LaOCuSe has a gap of 2.8 eV. The gap in CuIn₅S₈ amounts to approximately 1.3 eV. Cu₂FeSnS₄ ($E_g$ = 1.5 eV) is a semiconductor. Ca₂CuO₂Cl₂ is a semiconductor. Its gap is around 2.04 eV.